ZrI₂ is known to have a band gap of around 0.1 eV. Eg(Rb₂PtI₆) = 1.33 eV.